Take the band gap of KNb3O8 to be 3.7 eV.

With a band gap of around 4.4 eV, PbCO3 is a wide-gap material.

With a band gap of about 4.0 eV, BaO is a wide-gap material.

ZnS0.7O0.3 is known to have a band gap of 3.1 eV.